Be13Eu has a forbidden gap of 0 eV. It is a metal. TiBe2 is metallic, so its forbidden gap is 0 eV. The conduction band of BeAl2O4 lies 9.0 eV above its valence band. The forbidden gap in Cd0.99Be0.01Te amounts to about 1.53 eV.